Table 2. Band gap of some solids
Material	$E_g$ (eV)
NiAs	0
In3As1.989P1.011	0.7